Reported measurements

## Sr3GaAs3 (Pnma, 200 K)
Experimental results
unit cell: a = 12.757 Å

## SO3 (Pna21)
Experimental results
unit cell: a = 10.82 Å, b = 12.4 Å, c = 5.13 Å, 14.34 Å³ per atom

## Mn2Au (I4/mmm)
Experimental results
unit cell: a = 3.328 Å, c = 8.539 Å

## In2BP3O12 (P63/m, 293 K)
Experimental results
unit cell: a = 8.17 Å, c = 7.737 Å, 12.42 Å³ per atom

## UMnO4 (Imma)
Experimental results
unit cell: a = 6.647 Å, b = 6.984 Å, c = 6.75 Å, 13.06 Å³ per atom

## YVO4 (I41/amd, powder, 295 K)
Experimental results
unit cell: a = 7.107 Å, c = 6.303 Å

## CuCN (R3m, powder, 10 K)
Experimental results
unit cell: a = 5.912 Å, c = 4.849 Å

## Ni0.99Al0.01O (Fm-3m, film)
Experimental results
unit cell: a = 4.14 Å

## Sr2NiWO6 (I4/m, powder, 1.5 K)
Experimental results
unit cell: a = 5.541 Å, c = 7.926 Å

## BaCN2 (I4/mcm, tetragonal, 302 K)
Experimental results
unit cell: a = 6.025 Å, c = 7.192 Å

## SrV3O7 (Pmmn, 150 K)
Experimental results
unit cell: a = 5.291 Å, b = 10.544 Å, c = 5.276 Å, 13.38 Å³ per atom

## Nb12O29 (C2/m)
Experimental results
unit cell: a = 20.717 Å

## Ca3.29La0.71Bi3 (I-43d, cubic anti-Th3P4, 200 K)
Experimental results
unit cell: a = 9.665 Å

## Mn3B4 (Immm)
Experimental results
unit cell: a = 2.96 Å, b = 3.032 Å, c = 12.86 Å, 8.24 Å³ per atom

## Y3NbO7 (Fm-3m)
Experimental results
unit cell: a = 5.25 Å

## C16H22Br6N2Pb (P21, 173 K)
Experimental results
unit cell: 12.95 Å³ per atom